The accepted value for the band gap of LaSF is around 2.8 eV.

The band gap of Cu0.675Ga0.62Ge0.365S2 is approximately 2.24 eV.

For SnS1.76Se0.24, the band gap is approximately 1.95 eV.

Consider BaHf0.54Zr0.46S3, which has a band gap of 1.94 eV.

Another example is NaB₃P₂S₁₀, with a band gap of approximately 3.42 eV.

The valence and conduction bands of MnGa₂S₄ are separated by around 3.47 eV.